The band gap in Ba₂SnSe₃F₂ amounts to about 2.49 eV.

The band gap in Ba₃In₂Cu₂S₂O₅ amounts to 1.77 eV.

For BaSrZnWO₆, the band gap is about 3.5 eV.

Take the band gap of barium titanium trisulfide (BaTiS₃) to be approximately 0.3 eV.

Ba₃(VO₄)₂ (E_g = 3.8 eV) is a wide-gap material.

With a band gap of about 3.27 eV, Ba₃Sc₂Cu₂S₂O₅ is a wide-gap material.

Ba₂Ti₂Fe₂As₄O is metallic, so its band gap is 0 eV.

Ba(CuSe)₂ (E_g = 1.63 eV) is a semiconductor.

BaNi₂P₂ has no band gap: it is a metal.

Ba₂YInTe₅ is characterized by a band gap of 1.36 eV.